Cu2Ga0.05Ge0.95Se3 (Imm2, 295 K) was studied experimentally, and its transverse speed of sound equals 2.09 km/s.
Ce (Fm-3m, at room temperature, by ultrasonic measurement, on a cast polycrystal) was studied experimentally, and its transverse speed of sound equals 1.33 km/s.
SnO2 (P42/mnm) was studied experimentally, and its transverse speed of sound equals 3.81 km/s.
Al2(FeSi)3 (P-1, polycrystal, 98% dense) was studied experimentally, and its transverse speed of sound equals 4.53 km/s.
Mg2SiO4 (Pnma, 295 K) was studied experimentally, and its transverse speed of sound equals 5.018 km/s.
SiO2 (P42/mnm, at room temperature, by ultrasonic measurement, on a sintered polycrystal) was studied experimentally, and its transverse speed of sound equals 7.17 km/s.
Be2SiO4 (R-3) was studied experimentally, and its transverse speed of sound equals 5.74 km/s.
V2AlC (P63/mmc, polycrystal) was studied experimentally, and its transverse speed of sound equals 4.913 km/s.